Experimental results

formula & method & unit cell \\
\hline
Na2PH11O8 (Pmn21) & experiment & a = 7.17 Å, b = 6.36 Å, c = 9.07 Å, 9.4 Å³ per atom \\
BeSe (F-43m) & experiment & a = 5.14 Å \\
CH2O (P21, 293 K) & experiment & 7.8 Å³ per atom \\
Fe3H4S4O18 (P21/c) & experiment & 10.6 Å³ per atom \\
Nb0.792V0.208C (Fm-3m) & experiment & a = 4.43 Å \\
Re2C (P63/mmc, powder) & experiment & a = 2.84 Å, c = 9.86 Å \\
CuBi0.9Sb0.1S2 (Pnma) & experiment & a = 6.12 Å, b = 3.89 Å, c = 14.52 Å \\
Ca2FeMoO6 (P21/c, powder, 295 K) & experiment & b = 5.52 Å \\
ZrPbO3 (Pbam, 100 K) & experiment & a = 5.88 Å, b = 11.79 Å, c = 8.23 Å, 14.3 Å³ per atom \\
TlPO3 (P21/c, powder) & experiment & a = 6.33 Å \\
Y8Te3 (C2/m, powder, 296 K) & experiment & a = 31.15 Å, b = 4.07 Å, c = 24.38 Å \\
N2H12Hg2C6OCl6 (P-1, 150 K) & experiment & 13.8 Å³ per atom \\
MnO2 (Pnma, 295 K) & experiment & c = 4.51 Å \\
TlP2H5O8 (C2/c) & experiment & 11.8 Å³ per atom \\
YBiPt (F-43m) & experiment & a = 6.65 Å \\
Fe2B2O5 (P-1) & experiment & a = 3.24 Å, b = 6.17 Å, c = 9.39 Å \\
GdPdMg (P-62m) & experiment & a = 7.5 Å, c = 4.04 Å \\
CsDySiS4 (P212121) & experiment & a = 6.34 Å, b = 6.67 Å, c = 17.68 Å, 26.7 Å³ per atom \\
KTaGe3O9 (P-6c2) & experiment & a = 6.97 Å, c = 10.14 Å, 15.3 Å³ per atom \\
C5H6O3N4 (P21/c, 120 K) & experiment & 8.9 Å³ per atom \\
LiCuBP2O11 (P61, 293 K) & experiment & a = 9.52 Å, c = 15.44 Å, 12.6 Å³ per atom \\
Tl9Pd13 (P-3m1) & experiment & a = 8.96 Å, c = 5.62 Å, 17.8 Å³ per atom \\
K2MgP2WO10 (P1, 293 K) & experiment & 14.0 Å³ per atom \\
Mn2O3 (Ia-3) & experiment & a = 9.42 Å, 10.4 Å³ per atom \\
Yb3Sn5 (Cmcm, 293 K) & experiment & a = 10.19 Å, b = 8.17 Å, c = 10.38 Å, 27.0 Å³ per atom \\
TbH6C6O9 (Pnnm, 150 K) & experiment & a = 6.57 Å, b = 13.34 Å, c = 10.09 Å, 10.1 Å³ per atom \\
TaN (P63/mmc) & experiment & a = 3.05 Å, c = 4.92 Å, 9.9 Å³ per atom \\
LaInO3 (Pnma, orthorhombic perovskite, Pnma setting) & experiment & a = 5.94 Å, b = 8.22 Å, c = 5.72 Å \\
TaSnSe2 (P63/mmc, powder) & experiment & a = 3.42 Å, c = 18.38 Å \\
C11H7N2O2 (P-1, 133 K) & experiment & 10.6 Å³ per atom \\
K2PtCl6 (Fm-3m, 120 K) & experiment & a = 9.69 Å, 25.3 Å³ per atom \\
Gd2NiGe3 (P6/mmm) & experiment & a = 4.08 Å, c = 4.12 Å \\